Values from experiment

TiO2 (I41/amd, surface, (001) face, anatase) by measurement -> work function 5.63 eV
ZrC (Fm-3m) by measurement -> work function 3.5 eV